With a bandgap of around 3.5 eV, CuYO2 is a wide-gap material.

BZO is an insulator with a bandgap of about 5.3 eV.

The bandgap in niobium dioxide amounts to approximately 0.88 eV.

K2Cd(SeO3)2 has a 4.77 eV bandgap.